The bandgap of cobalt triantimonide (0.23 eV) is narrower than that of cobalt orthogermanate (3.16 eV). The accepted value for the bandgap of Ba2CoO2Ag2Se2 is 1.49 eV. It takes 0.35 eV to lift an electron across the bandgap of cobalt diarsenide.